Values from experiment

[experimental] KLaTiO4 (P4/nmm, 298 K): unit cell = a = 3.841 Å, c = 13.47 Å, 14.20 Å³ per atom